Table 5. Band gap of some solids
Material	E_g (eV)
Ge0.946Sn0.054	0.61
Cs₂Sn₂IBr₅	1.71
SrZnSnS₄	2.83
SnSe	0.9